Some typical values of the band gap are 2.23 eV for RbBiGeS₄, 2.7 eV for bismuth orthotantalate, 2.02 eV for C₁₈H₄₂Bi₂I₉N₃, 0.17 eV for Bi(SbTe₂)₃, 3.02 eV for Bi₄B₂O₉ and 1.28 eV for Ba₂FeBiS₅.